The forbidden gap of PbBi2Se4 is around 0.32 eV. Take the forbidden gap of Hf3SeS5 to be 1.73 eV. For HfS0.8Se1.2, $E_g$ = 1.54 eV. The accepted value for the forbidden gap of SnS1.4Se0.6 is 1.65 eV.